Band-gap energy
- Bi(SbTe2)3: 0.17 eV
- Cd0.2945Hg0.7055Te: 0.22 eV